InCuS2 (P-4m2) by measurement -> unit cell a = 3.93 Å, c = 5.5 Å
Nb0.4Ta0.6Se2 (P63/mmc) by measurement -> unit cell a = 3.44 Å, c = 12.66 Å
Zr5Co4Ni (Pm-3m) by measurement -> unit cell a = 3.2 Å
U3Bi4Rh3 (I-43d, powder) by measurement -> unit cell a = 9.73 Å
BaF2 (Fm-3m) by measurement -> unit cell a = 6.2 Å, 19.9 Å³ per atom
CaNdMn2O6.04 (Pnma, 295 K) by measurement -> unit cell b = 7.59 Å
H5C3NO (P21/c, 293 K) by measurement -> unit cell 8.8 Å³ per atom
C13H14Zr (P21/c, 173 K) by measurement -> unit cell 9.7 Å³ per atom
CsH (Pm-3m, powder, 100 K) by measurement -> unit cell a = 3.82 Å
ZnSnN2 (Pna21, film) by measurement -> unit cell c = 5.46 Å
SrVZnP2O9 (Pbca) by measurement -> unit cell a = 9.01 Å, b = 17.51 Å, c = 9.07 Å, 12.8 Å³ per atom
Mn2B (I4/mcm) by measurement -> unit cell a = 5.15 Å, c = 4.21 Å, 9.3 Å³ per atom
Ba0.7Sr0.3MoO4 (I41/a) by measurement -> unit cell c = 12.55 Å
Ba2HfF8 (Pnma, 301 K) by measurement -> unit cell a = 9.73 Å
CuC4O3N3H4 (Pnma, 293 K) by measurement -> unit cell a = 7.99 Å, b = 6.58 Å, c = 12.05 Å, 10.6 Å³ per atom
Ba4NaB3N6 (Im-3m) by measurement -> unit cell a = 7.92 Å, 17.7 Å³ per atom